dinickel boride (Ni₂B)
Energy gap: 0 eV

nickel phosphorus triselenide
Energy gap: 1.2 eV

YNMO
Energy gap: 1.68 eV

CeNi₂Si₂
Energy gap: 0 eV